AgGaO2 (β) possesses an energy gap of 2.18 eV. What is the energy gap of Bi3O4Cl? It is 2.8 eV. Ba3Ge2O4Te3 has an energy gap of about 2.08 eV. Hg(CNO)2 is known to have an energy gap of 4.4 eV. With an energy gap of 6.5 eV, ZrSiO4 is an insulator. The energy gap of Nb8Cu2O21 is 1.65 eV. B2O3 possesses an energy gap of 9.0 eV. Going from Y4S3(Si2O7) to RbH3(SeO3)2, the energy gap rises from 3.6 eV to 4.84 eV. Take the energy gap of Hg2Ta2O7 to be 1.8 eV.